Researchers measured C15H6O2 (P-1, 298 K) and found that its unit cell is 9.88 Å³ per atom.
When Ba8U3Hg3S18 (P-6, 273 K) is measured, the unit cell is a = 27.175 Å, c = 4.225 Å, 28.15 Å³ per atom.
Researchers measured TbMn6Sn6 (P6/mmm) and found that its unit cell is a = 5.53 Å, c = 9.023 Å, 18.38 Å³ per atom.
Researchers measured Sr2Bi2O5 (Pnma, powder) and found that its unit cell is a = 14.307 Å.
When C25H23NO (C2, 150 K) is measured, the unit cell is 9.46 Å³ per atom.
When RbSn2P3O12 (R-3, 293 K) is measured, the unit cell is a = 8.34 Å, c = 24.007 Å, 13.39 Å³ per atom.
Researchers measured ZrNBr (Pmmn) and found that its unit cell is a = 4.116 Å, b = 3.581 Å, c = 8.701 Å.
When URuGa (P-62m) is measured, the unit cell is a = 7.115 Å.
Researchers measured Pu5Rh4 (Pnma) and found that its unit cell is a = 7.263 Å, b = 14.48 Å, c = 7.464 Å, 21.80 Å³ per atom.
Researchers measured Na2Bi5AuO11 (P4/mbm) and found that its unit cell is a = 12.193 Å, c = 3.864 Å, 15.12 Å³ per atom.
Researchers measured Gd4Ti(SeO)4 (C2/m, powder, 295 K) and found that its unit cell is b = 3.758 Å.
When MnTe2 (Pa-3) is measured, the unit cell is a = 6.943 Å, 27.89 Å³ per atom.
Researchers measured Sr0.3Ca0.7RuO3 (Pnma) and found that its unit cell is a = 5.521 Å, b = 7.747 Å, c = 5.45 Å.
When Sr2ZnSi2O7 (P-421m) is measured, the unit cell is a = 7.956 Å, c = 5.136 Å.
When Cu2ZnSnS4 (I-4, powder) is measured, the unit cell is a = 5.425 Å, c = 10.867 Å.
When BiSBr0.2Cl0.8 (Pnma) is measured, the unit cell is a = 7.874 Å, b = 4.01 Å, c = 9.908 Å.